Band gap
- LaSeF (P4/nmm): 2.2 eV
- Hf3Fe(CuS4)2: 0.22 eV
- FeB: 0 eV
- CaFeOS: 1.43 eV